{"formula": "ZnGa2S4 (I-42m, 292 K)", "source": "measured", "unit cell": "c = 10.407 Å"}
{"formula": "LuNi2B2C (I4/mmm)", "source": "measured", "unit cell": "a = 3.464 Å, c = 10.631 Å"}
{"formula": "FeAs (Pnma, powder, MnP-type orthorhombic, Pnma setting)", "source": "measured", "unit cell": "a = 5.443 Å, b = 3.374 Å, c = 6.028 Å"}
{"formula": "Sb3Ir (Im-3)", "source": "measured", "unit cell": "a = 9.249 Å, 24.73 Å³ per atom"}
{"formula": "H4C2N3O (P21/c, 293 K)", "source": "measured", "unit cell": "8.23 Å³ per atom"}
{"formula": "SrAlGeH (P3m1, powder)", "source": "measured", "unit cell": "a = 4.244 Å"}
{"formula": "TlCu6S4 (I4/mmm, powder, 300 K)", "source": "measured", "unit cell": "c = 24.178 Å"}
{"formula": "Na3MoNO3 (Pmn21)", "source": "measured", "unit cell": "a = 7.246 Å, b = 6.25 Å, c = 5.639 Å, 15.96 Å³ per atom"}